Laboratory data

In the laboratory, Sn2Co3S2 (R-3m, powder, 298 K) shows a unit cell of a = 5.364 Å, c = 13.166 Å.
In the laboratory, HoCrO4 (I41/amd) shows a unit cell of a = 7.12 Å, c = 6.255 Å, 13.21 Å³ per atom.
In the laboratory, KMgF3 (Pm-3m) shows a unit cell of a = 3.978 Å.
According to lab measurements, Li3Sb (Fm-3m) has a unit cell of a = 6.573 Å, 17.75 Å³ per atom.
In the laboratory, BaFe12O19 (P63/mmc, M-type hexaferrite (magnetoplumbite), 300 K) shows a unit cell of c = 23.18 Å.
According to lab measurements, YbTaO4 (C2/c) has a unit cell of 11.89 Å³ per atom.
In the laboratory, CaIr2P2 (P3221) shows a unit cell of a = 6.61 Å, c = 7.031 Å.
In the laboratory, V0.9625W0.0375O2 (P42/mnm) shows a unit cell of a = 4.559 Å, c = 2.857 Å.
In the laboratory, FeS (P-62c) shows a unit cell of a = 5.968 Å, c = 11.74 Å, 15.09 Å³ per atom.
According to lab measurements, HoGa3 (Pm-3m) has a unit cell of a = 4.235 Å, 18.99 Å³ per atom.
In the laboratory, CrOCl (Pmmn) shows a unit cell of c = 7.716 Å.
According to lab measurements, La2PdO4 (I4/mmm) has a unit cell of a = 4.055 Å, c = 12.62 Å, 14.82 Å³ per atom.